Experimental results

[experimental] Si2Mo (I4/mmm, powder, 295 K): Highest pressure reached on room-temperature compression, up to which the body-centred tetragonal C11b structure persists with no phase transition (a lower bound on any transition pressure): value = 41.1 GPa
[experimental] CdF2 (Fm-3m, 295 K): Pressure above which the cotunnite-type (Pnma) phase is observed on compressing fluorite-type CdF2 at room temperature: value = 7 GPa
[experimental] AlAsO4 (P3121, alpha, quartz-like (berlinite type), 300 K): first crystal-to-crystal transition, lower bound of range 8.5-9.5 GPa: value = 8.5 GPa
[experimental] GaSb (F-43m): Third-order elastic constant C155 (= C166) of GaSb: change of the shear stiffness C44 per unit Lagrangian strain along a cube axis lying in the shear plane (tensile positive; negative means tension softens it). It is one of the cubic terms of the strain energy under a [110] uniaxial stress, not the whole [110] response. Uncertainty 13 GPa: value = -216 GPa
[experimental] CdO (Fm-3m, 295 K): Pressure at which rocksalt (B1, Fm-3m) CdO begins to transform to the CsCl-type (B2, Pm-3m) phase on compression at room temperature: value = 90.6 GPa
[experimental] Ce (Fm-3m, powder, 100 K): Pressure above which monoclinic C2/m alpha''-Ce appears from collapsed fcc alpha-Ce on compression at 100 K: value = 5.12 GPa
[experimental] Si (I41/amd, powder): Pressure at which diamond-structure Si starts to transform to beta-tin Si on quasi-hydrostatic compression at room temperature (complete at 12.5 GPa). Diamond is the stable form at lower pressure; this onset is an upper bound on the pressure at which the two phases have equal Gibbs energy: value = 11.3 GPa
[experimental] LaC2 (I4/mmm, powder, 295 K): Pressure above which the X-ray diffraction pattern of tetragonal I4/mmm LaC2 is completely lost on compression at room temperature (reflections fade over 10-13 GPa and return on release; the high-pressure state was not identified): value = 13 GPa
[experimental] Hf (P63/mmc, powder): Equilibrium pressure of the room-temperature transition of Hf from hcp (alpha, stable below) to the P6/mmm omega phase (stable above); the transition shows large hysteresis: value = 44.5 GPa
[experimental] Hf (P6/mmm, omega (simple hexagonal) to beta (bcc), 300 K): omega to beta on compression: value = 65 GPa
[experimental] SnO2 (P42/mnm, powder): Pressure of the rutile to CaCl2-type (Pnnm) transition of SnO2 on compression, from the change in slope of resistance against pressure, in 50 nm powder without a pressure medium: value = 13.4 GPa
[experimental] Li2RhO3 (C2/m, powder, monoclinic honeycomb to zigzag-chain phase, 300 K): onset of high-pressure phase (mixture up to 14 GPa): value = 6.5 GPa
[experimental] BaSi2 (Pnma): Pressure at which orthorhombic Pnma BaSi2 is seen to transform to the trigonal P-3m1 phase on heating to 400 degC (an observed transition condition, not an equilibrium boundary; at room temperature Pnma persists to 7.1 GPa): value = 5.2 GPa
[experimental] SnSe2 (P-3m1, H1 hexagonal (CdI2-type, 1T) to H2 sqrt3 x sqrt3 x 1 superlattice, 300 K): H1 to H2 periodic lattice distortion, onset of (1/3,1/3,0) superlattice reflections on compression: value = 17 GPa
[experimental] Sn(PbO2)2 (P42/mbc): Pressure of the reversible transition of Pb2SnO4 from its low-pressure structure (Pbam distortion of P42/mbc) to the Pnam structure, bracketed between 10 and 12 GPa: value = 11 GPa
[experimental] Bi2Se3 (C2/m): Zero-pressure bulk modulus B0 from an equation-of-state fit to volume against pressure of Bi2Se3 phase II (monoclinic C2/m), with B0' = 4 and V0 = 133.4 A^3 per formula unit: value = 66 GPa
[experimental] Cd(GaS2)2 (I-4): Pressure above which the crystal transforms irreversibly to a Raman-inactive phase, likely disordered rocksalt, on compression at room temperature: value = 15 GPa
[experimental] MoTe2 (Pmn21, Td orthorhombic, 135 K): Td to 1T' on increasing pressure at 135 K (about 0.4 GPa on decrease): value = 0.8 GPa
[experimental] EuO (Fm-3m, NaCl-type to CsCl-type): NaCl-type to CsCl-type structural transition: value = 40 GPa
[experimental] NiS2 (Pa-3, pyrite): insulator to metal (Mott) transition at low temperature: value = 2.9 GPa
[experimental] Al2Au (Fm-3m): Approximate pressure at which compressed cubic (fluorite) AuAl2 shows signs of a phase transition in its electrical resistance; synchrotron diffraction confirms a change to an orthorhombic phase: value = 12 GPa
[experimental] TiOCl (Pmmn, powder, orthorhombic layered oxyhalide, ambient-pressure phase, 300 K): Pmmn to unresolved high-pressure structure: value = 15.5 GPa
[experimental] Si3N4 (P63/m): Zero-pressure bulk modulus K0 = -V dP/dV of beta-Si3N4 at room temperature, fitted to the fall in cell volume under quasi-hydrostatic pressures of 5 to 34 GPa (with K0' = 4.0; uncertainty 5 GPa): value = 270 GPa
[experimental] CePd2Si2 (I4/mmm, tetragonal ThCr2Si2 type, 0 K): antiferromagnetic to paramagnetic, Neel temperature extrapolated to zero: value = 2.86 GPa
[experimental] Ag2Te (P21/c, powder): Hydrostatic pressure at which the ambient P21/c structure first transforms at room temperature, to a phase assigned as a second P21/c form; an orthorhombic phase follows at 2.8 GPa: value = 2.4 GPa
[experimental] YVO4 (I41/amd): Zero-pressure bulk modulus of scheelite-type YVO4 (I41/a), uncertain by 9 GPa, against 130(3) GPa for the zircon type (I41/amd): value = 138 GPa
[experimental] HgS (F-43m, powder): Pressure at which the cinnabar phase first appears on compressing zinc blende HgS(1-x)Se(x) with x = 0.70 (70% of S replaced by Se): value = 0.97 GPa
[experimental] InN (P63mc): Pressure at which wurtzite InN transforms to the rocksalt structure on compression: value = 12.1 GPa
[experimental] LiLuF4 (I41/a, powder, 295 K): Pressure at which scheelite LiLuF4 (I41/a) transforms on compression at room temperature to the fergusonite structure (C2/c); the transition is reversible and tricritical, and no other phase appears up to 19.5 GPa: value = 10.7 GPa
[experimental] Gd2O3 (Ia-3): Pressure at which cubic (Ia-3) Gd2O3 begins to transform irreversibly to the hexagonal A-type (P-3m1) phase on compression; the transformation spans 7.0 to 15 GPa: value = 7 GPa
[experimental] TiO2 (P21/c, powder): Volume response of baddeleyite-type TiO2 to pressure, as the zero-pressure isothermal bulk modulus K0 = -V dP/dV (positive: the cell shrinks under pressure). Birch-Murnaghan fit to quasi-hydrostatic compression data of the high-pressure phase, with fitted zero-pressure volume 17.36 cm3/mol; uncertainty 5 GPa: value = 175 GPa
[experimental] In2O3 (Pbca, powder): Pressure below which Pbca (Rh2O3-III type) In2O3 reverts to the corundum-type R-3c phase on decompression at room temperature, by Raman scattering; Pbca is the higher-pressure phase: value = 8 GPa